The band gap is 2.3 eV in KInSnS4, against 0.74 eV in Si0.096Ge0.882Sn0.022. Sr2ZnSn2OS6 is a wide-gap material whose band gap is around 3.52 eV. U3Cu3Sn4 is metallic, so its band gap is 0 eV.